Cs₂BiAgCl₆ exhibits a gap of about 2.77 eV.

E_g(CsCdCl₃) = 4.75 eV.

The conduction band of Cs₂TeBr₄I₂ lies 1.73 eV above its valence band.

CsOs₂O₆ is a metal (E_g = 0 eV).

What is the gap of CsMgI₃? It is 4.8 eV.

Another example is CsCdTbSe₃, with a gap of around 2.67 eV.

With a gap of approximately 2.26 eV, CsSnCl1.5Br1.5 is a semiconductor.

CsI is an insulator. Its gap is 6.2 eV.

Another example is DyCrO₃, with a gap of about 3.28 eV.

The gap in Sr₂CrNbO₆ amounts to approximately 2.36 eV.